The valence and conduction bands of Bi₂TeSe₂ are separated by 0.25 eV.

Zn0.88Mn0.12Te is known to have a band gap of 2.32 eV.

What is the band gap of In8S2.82Te12.18? It is about 1.12 eV.

AgTe has a 0.73 eV band gap.